Take the band gap of Pb3Sb8S15 to be around 1.6 eV. Na2Zn2S3 (E_g = 3.6 eV) is a wide-gap material. The band gap of copper iron tin sulphide is around 1.5 eV. Cu2PbGeS4 is known to have a band gap of 1.55 eV. The band gap in Ba2In2Si3O10S amounts to 4.64 eV. Na2SrSiS4 is known to have a band gap of 3.87 eV. The band gap of CuAgZnSnS4 (1.4 eV) is narrower than that of copper aluminum sulfide (CuAlS2) (3.5 eV). Hg3AsS4Br (E_g = 2.43 eV) is a semiconductor. What is the band gap of cadmium chromium sulfide? It is approximately 1.6 eV.